Q: What unit cell has been measured for C9H11NS2 (P21/c, 200 K)?
A: 10.11 Å³ per atom.

Q: What unit cell has been measured for CeCoGe (P4/nmm)?
A: a = 4.17 Å, c = 6.865 Å, 19.90 Å³ per atom.

Q: What unit cell has been measured for Nb0.2Ta0.8S2 (R3m, 3-layer polytype)?
A: a = 3.34 Å, c = 17.88 Å.

Task: give the experimental result for C3H6N8 (P-1, 7-layer polytype, 150 K).
Answer: unit cell a = 6.228 Å, b = 7.017 Å, c = 7.951 Å

Q: What unit cell has been measured for CoCr0.2Fe1.8O4 (Fd-3m)?
A: a = 8.409 Å.

Task: give the experimental result for Nb2Cr3Ga (P63/mmc).
Answer: unit cell c = 8.224 Å

Q: What unit cell has been measured for Fe1.03Te0.65Se0.35 (P4/nmm)?
A: c = 6.087 Å.

Task: give the experimental result for C9H7CrO3 (P-1, 300 K).
Answer: unit cell 11.06 Å³ per atom